LuMo₆Se₈ has a bandgap of 0 eV. It is a metal.

Another example is Lu0.5Tm0.5VO4, with a bandgap of 3.66 eV.

The conduction band of Lu₂NiMnO₆ lies 1.56 eV above its valence band.

LuRh₅ is a metal (Eg = 0 eV).

For Lu, the bandgap is zero.

LiAsSe₂ has a bandgap of 1.06 eV.

Li₂GeTeO₆ is known to have a bandgap of 4.65 eV.

Li₂CdSiS₄ has a bandgap of 3.76 eV.

Another example is Li₃VO₄, with a bandgap of 3.87 eV.

Another example is Li₂ZrTeO₆, with a bandgap of around 4.06 eV.